Q: What band gap has been measured for PbGa6Te10 (P3221, optical band gap)?
A: 1.35 eV.

Q: What band gap has been measured for C14H10 (P21/c, lower end of the quoted range of measured gaps)?
A: 3.9 eV.